Measured properties

TiS3 (P21/m, nanostructure, monoclinic, diffuse reflectance) | measured | band gap 0.94 eV
Sr0.5Ba0.5Nb2O6 (P4bm, ceramic, tetragonal tungsten bronze, spectroscopic ellipsometry) | measured | band gap 3.26 eV
ScV0.1P0.9O4 (I41/amd, diffuse reflectance, 295 K) | measured | band gap 4.24 eV
LiInS2 (Pna21, nanostructure, optical absorption) | measured | band gap 3.4 eV
EuO (Fm-3m) | measured | band gap 1.15 eV
ZnSc2S2.8Se1.2 (Fd-3m, band-to-band photoluminescence peak) | measured | band gap 1.83 eV
Zn(SbO3)2 (P42/mnm, UV-vis absorption edge, 295 K) | measured | band gap 3.31 eV
BaNbO2N (Pm-3m, powder, diffuse reflectance) | measured | band gap 2.0 eV
MgGa2Se4 (I-4, powder, defect chalcopyrite-like, tetragonal, UV-Vis-NIR diffuse reflectance, 300 K) | measured | band gap 2.96 eV
Ti0.99Ga0.01O2 (I41/amd, nanostructure, UV diffuse reflectance) | measured | band gap 3.09 eV
TaBiO4 (P-1, powder, UV-vis diffuse reflectance) | measured | band gap 3.06 eV
Sn0.951Sb0.049O2 (P42/mnm, film, 3.1 nm, (101) face, XPS valence-band edge) | measured | band gap 3.77 eV
AgCrSe2 (R3m, ordered layered phase, optical conductivity from reflectivity) | measured | band gap 0.5 eV
K2Hg3(GeS4)2 (C2) | measured | band gap 2.7 eV
BaSnO3 (Pm-3m, cubic perovskite, optical absorption, 5 K) | measured | band gap 3.17 eV
Sr2NiTeO6 (C2/m, powder, diffuse reflectance, 298 K) | measured | band gap 3.71 eV